Experimental results

CdSe (P63mc): Thermal diffusivity (not conductivity) of CdSe with 15% of the Cd replaced by Mg, by the photopyroelectric method; down from 0.047 cm2/s for pure CdSe measured the same way | experimental | value 0.016 cm2/s
CdSe (P63mc): Thermal diffusivity (not conductivity) of CdSe with 6% of the Cd replaced by Mg, by infrared photothermal radiometry; down from 0.038 cm2/s for pure CdSe measured the same way | experimental | value 0.016 cm2/s